{"formula": "RbCl (Fm-3m): Initial fractional volume decrease of rock-salt RbCl per unit hydrostatic pressure, -(1/V0)(dV/dP) at 1 bar (positive means contraction)", "source": "measured", "value [1e-12 cm2/dyne]": 6.7}